PuRh₂ is a metal (Eg = 0 eV).

Ce₂Rh₃Si₅ has no bandgap: it is a metal.

NbRh has no bandgap: it is a metal.

LaRhSi is metallic, so its bandgap is 0 eV.